Values from experiment

According to lab measurements, NaEuH6C5O10 (P21/c, 294 K) has a unit cell of 10.2 Å³ per atom.
In the laboratory, AsCl3 (P212121, 221 K) shows a unit cell of b = 9.47 Å.
According to lab measurements, La2NCl3 (Ibam) has a unit cell of a = 13.76 Å, b = 6.92 Å, c = 6.18 Å.
In the laboratory, C8H16Br2CrO2 (P-1, 203 K) shows a unit cell of 9.6 Å³ per atom.
According to lab measurements, Fe3C9S2O10 (P-1) has a unit cell of 16.3 Å³ per atom.
In the laboratory, NdSc0.90Sb (I4/mmm, 300 K) shows a unit cell of a = 4.41 Å, c = 16.38 Å.
In the laboratory, Sr0.97Eu0.03Al2O4 (P21) shows a unit cell of a = 8.44 Å, b = 8.82 Å, c = 5.16 Å.
In the laboratory, Hf5Ga2.2Sn0.8 (P63/mcm) shows a unit cell of a = 8.08 Å, c = 5.69 Å.
In the laboratory, LuSc(FeO3)2 (P63cm) shows a unit cell of a = 5.87 Å, c = 11.71 Å.
In the laboratory, Yb4Hf3O12 (R-3, polycrystal) shows a unit cell of a = 9.63 Å, c = 9.01 Å.
In the laboratory, K2Si6GeO15 (Cc) shows a unit cell of 13.3 Å³ per atom.
According to lab measurements, HoNi2B2 (C2/c) has a unit cell of 12.1 Å³ per atom.
In the laboratory, UAl3Pd2 (P6/mmm) shows a unit cell of a = 5.37 Å, c = 4.18 Å.
In the laboratory, C2H6O3N2 (C2/c, 273 K) shows a unit cell of 8.9 Å³ per atom.
In the laboratory, MnCu2SnS4 (I-42m, 15.2 K) shows a unit cell of a = 5.51 Å, c = 10.79 Å.
According to lab measurements, PrB3H12 (Fm-3c, 298 K) has a unit cell of a = 11.47 Å, 11.8 Å³ per atom.
According to lab measurements, ThPdSn (P63mc) has a unit cell of a = 4.66 Å, c = 7.63 Å.
In the laboratory, GaCuO2 (Pna21, powder, 293 K) shows a unit cell of a = 5.46 Å, b = 6.61 Å, c = 5.27 Å.
According to lab measurements, BaN2 (C2/c, 295 K) has a unit cell of 18.4 Å³ per atom.
In the laboratory, N2H12CuC4O6 (C2/c) shows a unit cell of 8.5 Å³ per atom.
In the laboratory, CeMnAsO (P4/nmm, powder, 300 K) shows a unit cell of a = 4.09 Å.
According to lab measurements, K2VH2OF5 (C2/c, 293 K) has a unit cell of 13.9 Å³ per atom.
In the laboratory, Co8.1Ni0.9S8 (Fm-3m) shows a unit cell of a = 9.94 Å.
According to lab measurements, Cs2PO3F (Pnma, 240 K) has a unit cell of a = 8.31 Å, b = 6.38 Å, c = 11.04 Å.